GaSe0.32Te0.68 possesses a gap of about 1.77 eV. Lanthanum tritelluride (LaTe₃) has a gap of 0 eV. It is a metal. With a gap of approximately 2.5 eV, aluminium telluride is a semiconductor. Take the gap of Ge₃₀P₁₆Te₈ to be approximately 0.62 eV.